La2TeO6 ($E_g$ = 4.3 eV) is a wide-gap material. Ba2ZnTeO6's band gap is around 3.52 eV. For MgZn3Te4, $E_g$ = 2.4 eV. Consider RbCuTeS3, which has a band gap of about 1.95 eV. The band gap in Cu2Ga4Te7 amounts to approximately 1.04 eV. BiTeI is known to have a band gap of 0.38 eV. The accepted value for the band gap of K6CdTe4 is 2.51 eV. Consider Pb0.93Sn0.07Te, which has a band gap of 0.16 eV. Ga2Se1.2Te1.8 has a wider band gap (1.3 eV) than Pu2TeO2 (0.65 eV).